Cu2GeS0.6Se2.4 is characterized by a band gap of approximately 1.07 eV.

YGeAu is a metal, with no band gap.

Cu2PbGeS4 is a semiconductor. Its band gap is about 1.55 eV.

Hg2GeTe4's band gap is around 0.4 eV.

Si0.096Ge0.882Sn0.022's band gap is 0.74 eV.

How wide is the band gap in Li0.2Zn0.8Ge1.2Ga0.8N3? It's 3.16 eV.

ErAgGe has no band gap: it is a metal.

The band gap of Ge5La is 0 eV, as it is metallic.

The accepted value for the band gap of Ba3Ge2O4Te3 is 2.08 eV.

Cu2MnGeS4 possesses a band gap of around 2.21 eV.